Band-gap energy
- LaIn₄Au₂: 0 eV
- AuZn₃: 0 eV
- RbPAuSe₃: 1.95 eV
- PrAu₂Si₂: 0 eV